Experimental results

formula, source, unit cell
CuS (P63/mmc), measured, "a = 3.802 Å, c = 16.43 Å, 17.14 Å³ per atom"